| Compound | Eg (eV) |
|---|---|
| Cu0.88Ga0.815Ge0.17S2 | 2.15 |
| NaInS2 | 2.3 |